{"formula": "C16H22O8 (P-1, 293 K)", "source": "measured", "unit cell": "a = 7.752 Å, b = 9.354 Å, c = 6.814 Å"}
{"formula": "ThC2 (C2/c)", "source": "measured", "unit cell": "14.69 Å³ per atom"}
{"formula": "CoH8C3N2O6 (P212121, 200 K)", "source": "measured", "unit cell": "a = 7.31 Å, b = 7.941 Å, c = 13.846 Å, 10.05 Å³ per atom"}
{"formula": "BiPd (P21, monoclinic alpha-BiPd, 300 K)", "source": "measured", "unit cell": "a = 5.62 Å, b = 10.66 Å, c = 5.67 Å"}
{"formula": "FeH12C2N2Cl4 (Pccn, 140 K)", "source": "measured", "unit cell": "a = 7.161 Å, b = 7.161 Å, c = 19.027 Å, 11.62 Å³ per atom"}
{"formula": "KBH9C2N (P21/c, 173 K)", "source": "measured", "unit cell": "10.19 Å³ per atom"}
{"formula": "GeSe (Pnma)", "source": "measured", "unit cell": "a = 10.82 Å, b = 3.85 Å, c = 4.4 Å, 22.91 Å³ per atom"}
{"formula": "OsSb2 (Pnnm)", "source": "measured", "unit cell": "a = 5.912 Å, c = 3.196 Å"}